EuRu4Sb12 is a metal, with no forbidden gap. For RuS1.96, E_g = 1.38 eV.